For Cu2.07Zn1.06Ge0.86Si0.10Se4, E_g = 1.36 eV. The band gap of Ge10Ir4Lu5 is 0 eV, as it is metallic.